Reported measurements

Q: What unit cell has been measured for GaN (P63mc, wurtzite)?
A: a = 3.188 Å, c = 5.183 Å.

Q: What unit cell has been measured for GaAs0.968N0.032 (F-43m, film)?
A: a = 5.619 Å.

Task: give the experimental result for Fe0.17ZrSe2 (P-3m1, doped, 1T (CdI2 type), Fe intercalated, 100 K).
Answer: unit cell a = 3.756 Å, c = 6.108 Å

Q: What unit cell has been measured for Mn5Al8 (R3m, powder)?
A: a = 12.63 Å, c = 7.933 Å.